The bandgap of Ca5As2(NH)2 is 2.01 eV. The accepted value for the bandgap of Hg3AsSe4I is around 2.13 eV.